Researchers measured CeSiOs (P4/nmm) and found that its unit cell is a = 4.159 Å, c = 6.943 Å, 20.02 Å³ per atom.
When Ga2Se3 (F-43m, powder, cubic zinc blende with disordered cation vacancies) is measured, the unit cell is a = 5.423 Å.